Take the bandgap of IrAs2 to be about 1.0 eV.

KSnAs's bandgap is 0.65 eV.

With a bandgap of 0.2 eV, As0.19P0.81 is a narrow-gap material.

Ga0.878In0.122As0.113Sb0.887 exhibits a bandgap of approximately 0.58 eV.

$E_g$(Tl3AsSe3) = 1.3 eV.

For BaPd2As2, the bandgap is zero.